Y4Ti(SeO)4
Forbidden gap: 0.32 eV

SrTiO3
Forbidden gap: 3.2 eV

TiNi2Sn
Forbidden gap: 0 eV

LiCu3TiTe4
Forbidden gap: 1.34 eV

BaTiS3
Forbidden gap: 0.3 eV

Ti0.77Ge0.23O2
Forbidden gap: 3.03 eV